Another example is CdGa4Sb4Te, with a bandgap of 0.8 eV. For CsBi4Te6, the bandgap is 0.1 eV.